| Material | Band gap (eV) |
|---|---|
| Zr3Tl | 0 |
| zirconium triselenide | 1.1 |
| SnZrSe3 | 1.07 |
| zirconium trisulfide | 2.1 |